The energy gap of CeSn₃ is 0 eV, as it is metallic. CeRh₂ has no energy gap: it is a metal. CeRuSi is a metal (Eg = 0 eV). Ce₃I(SiS₄)₂ (Eg = 2.92 eV) is a semiconductor.